FeCo
Bandgap: 0 eV

EuCu3Fe4O12
Bandgap: 0.12 eV

CeFe9Si4
Bandgap: 0 eV

FeAgO2
Bandgap: 1.82 eV

YbFe4P12
Bandgap: 0 eV

CeFe2Al10
Bandgap: 0.06 eV